BaCu₃InS₄
Band gap: 2.02 eV

Na₃InP₂
Band gap: 1.37 eV

InMo₃Se₃
Band gap: 0 eV

Na₂In₂GeSe₆
Band gap: 2.47 eV

Li₂In₂GeSe₆
Band gap: 2.3 eV

InSn
Band gap: 0 eV